Consider diarsenic trioxide, which has a forbidden gap of 4.0 eV. The forbidden gap of ZnBi2O6 is 1.8 eV. PrZnAsO's forbidden gap is 1.9 eV. Another example is NaAu(IO3)4, with a forbidden gap of 2.6 eV.